Gap
- Na8Sn2(Ge2S6)2: 2.06 eV
- Mg2Ge0.8Si0.2: 0.71 eV
- Pb0.6Ge0.4Se: 0.4 eV
- Ba3Ir4Ge16: 0 eV